The accepted value for the forbidden gap of CsInSnS₄ is 2.92 eV.

CsSnBr0.99Cl2.01 has a wider forbidden gap (2.42 eV) than Cs1.96K0.04AgBiBr6 (1.75 eV).

Cesium triiodogermanate (CsGeI₃) has a forbidden gap of approximately 1.6 eV.

Another example is Cs₄CuSb₂Cl₁₂, with a forbidden gap of about 1.0 eV.

Take the forbidden gap of caesium bismuthide (Cs₃Bi) to be approximately 0.5 eV.

Cs3Bi0.96Sb1.04Br9 has a forbidden gap of 2.47 eV.

CsPbBr₂Cl possesses a forbidden gap of 2.57 eV.

With a forbidden gap of approximately 1.99 eV, CsTaGeS₅ is a semiconductor.

For Cs₂Ga₂S₅, E_g = 2.91 eV.